Table 5. Bandgap of some solids
Material	$E_g$ (eV)
KLaTiO4	4.09
KSnAs	0.65
K2Ce(PO4)2	2.46
K0.5Bi0.5TiO3	3.01
Hg3K	0
potassium chlorate	8.0
K3Ta2AsS11	2.21
KTiNbO5	3.6
K2Au2SnS4	2.78
krypton	11.61